UIr2
Band gap: 0 eV

UAs2
Band gap: 0 eV